Table 9. Gap of some solids
Material	$E_g$ (eV)
Zn₂Te₃O₈	3.75
Rb₂TeBr₆	2.19